BeAu is a metallic conductor, and has no energy gap. Rubidium tetrachloroaurate(III) (RbAuCl₄) ($E_g$ = 2.37 eV) is a semiconductor. The energy gap of Mn₂Au is 0 eV, as it is metallic. The valence and conduction bands of La₃Sb₄Au₃ are separated by 0.15 eV.